Laboratory data

formula & method & value [La fraction x of the Ce sites] \\
\hline
Ce(BC)2 (P4/mbm): La fraction x in Ce1-xLaxB2C2 at and above which spin-glass transitions are observed (the antiferromagnetic Néel temperature falls linearly with x up to x = 0.20) & experiment & 0.25 \\